The forbidden gap is 7.0 eV in zinc difluoride, against 3.06 eV in Sr2SnS3F2.

The forbidden gap of cesium fluoride is 9.9 eV.

SrCuSF is a wide-gap material whose forbidden gap is about 3.1 eV.